Bi₇O₅F₁₁ is characterized by a band gap of about 4.05 eV. Hg(CNO)₂ is a wide-gap material. Its band gap is 4.4 eV. CsTe₂O₆ possesses a band gap of about 1.36 eV. LaFePO has a band gap of 0 eV. It is a metal.